Some typical values of the band gap are 0 eV for UTl₃, 2.2 eV for TlInS₂, 0 eV for Nb₃Tl and 1.79 eV for Tl0.8In0.8Sn0.2Se2.